The gap of BYNO is around 3.8 eV.

Consider Bi5O7I, which has a gap of 2.59 eV.

Another example is ytterbium manganite, with a gap of approximately 1.35 eV.

Ba3S(GeOS3) exhibits a gap of 3.63 eV.